Ti₃S is a metal ($E_g$ = 0 eV).

InSb₂S₄Cl is known to have a bandgap of 1.8 eV.

Ru₂YZn₂₀ is metallic, so its bandgap is 0 eV.

PrRu₄As₁₂ has no bandgap: it is a metal.